How wide is the band gap in Pb7Sb8S19? It's about 1.4 eV.

PbO2 is a semiconductor. Its band gap is 1.7 eV.

Take the band gap of CsPbBr2.7Cl0.3 to be 2.36 eV.

The band gap of Pb0.67La0.22TiO3 is about 3.26 eV.